LaCoGe3
Band gap: 0 eV

Li2CoSn3S8
Band gap: 1.36 eV

cobalt aluminide
Band gap: 0 eV

Ca3Co4Sn13
Band gap: 0 eV